Bi2Te2Se's band gap is about 0.3 eV. Cu3PSe4 is a semiconductor. Its band gap is 1.35 eV. BaSe3's band gap is around 1.6 eV. CuGa0.25In0.75Se2 is characterized by a band gap of 1.13 eV.